Another example is Sr₂V₂Se₃O₁₃, with a band gap of 2.96 eV. Consider Na₂CaV₄O₁₂, which has a band gap of about 2.92 eV. The band gap in Ti0.875V0.125O2 amounts to 2.59 eV. It takes 3.64 eV to lift an electron across the band gap of Lu0.5Dy0.5VO4. The conduction band of VO₂ lies 0.65 eV above its valence band. The band gap of CaV₂O₄ is 0.07 eV.